Forbidden gap
- CeCoGe3: 0 eV
- Ti2Co: 0 eV
- LuCoC2: 0 eV
- La2CoIrO6: 0.26 eV